Experiment gives Cr5B3 (I4/mcm, powder) a unit cell of a = 5.478 Å, c = 10.092 Å.

Experiment gives C8H4Cu3N7 (C2/c, 298 K) a unit cell of 11.45 Å³ per atom.

Experiment gives Ni1Ge0.976Al0.024 (Pnma) a unit cell of a = 5.401 Å, b = 3.432 Å, c = 5.816 Å.

Experiment gives Cu2CdGe0.5Sn0.5Se4 (I-42m, 295 K) a unit cell of a = 5.774 Å, c = 11.209 Å.

Experiments find that Na2H6PtC4N4O3 (P-1) has a unit cell of 12.82 Å³ per atom.

Experiments find that TiFe0.9Ni0.1 (Pm-3m) has a unit cell of a = 2.982 Å.

Experiments find that CoRuSi2 (P213) has a unit cell of a = 4.592 Å.

Experiments find that Fe3N (P6322) has a unit cell of a = 4.716 Å, c = 4.394 Å, 10.58 Å³ per atom.

Experiments find that CaTiSiO5 (P21/c) has a unit cell of 11.54 Å³ per atom.

Experiments find that NdCuBi2 (P4/nmm) has a unit cell of a = 4.524 Å.

Experiment gives Cu0.3Zn0.7SeO3 (Pnma, 295 K) a unit cell of a = 5.905 Å, b = 7.597 Å, c = 5.118 Å.

Experiment gives Cs2SnI6 (Fm-3m, powder) a unit cell of a = 11.653 Å.

Experiment gives Ce2CuGe6 (Amm2) a unit cell of a = 4.076 Å, b = 4.215 Å, c = 21.541 Å, 20.56 Å³ per atom.

Experiments find that MoSe2 (P63/mmc, powder) has a unit cell of a = 3.286 Å.

Experiment gives Bi1.75Sb0.25Te1.85Se1.15 (R-3m) a unit cell of a = 4.26 Å, c = 29.84 Å.

Experiments find that Sr2NCl (R-3m, powder) has a unit cell of a = 3.889 Å, c = 20.898 Å.